Consider La2Ti2O7, which has a bandgap of 3.8 eV.

What is the bandgap of AlLa? It has none, as it is a metal.